Values from experiment

Ag (Fm-3m, (110) face) | lab-measured | work function 4.1 eV
K (Im-3m, film, 26.8 nm, 80 K) | lab-measured | work function 2.49 eV